Table 5. Band-gap energy of some solids
Material	Eg (eV)
CdFe2O4	2.3
Rb2Cd(SeO3)2	4.75
Cd2Os2O7	0.08
CsCdDySe3	2.57